| Crystal | E_g (eV) |
|---|---|
| Pb2V2Se2O11 | 2.39 |
| CuGaSe2 | 1.68 |
| InSb2Se4Br | 1.35 |
| Cu6GeWSe8 | 1.59 |
| K(NiSe)2 | 0 |
| Sr2GaO3CuSe | 1.86 |
| TlInSe2 | 1.21 |
| Hg3Se2Cl2 | 3.2 |
| Gd4O4Se3 | 1.46 |
| Cu2CdSnSe4 | 0.94 |